The valence and conduction bands of RbPAuSe₃ are separated by 1.95 eV.

CuSSe is a metal (Eg = 0 eV).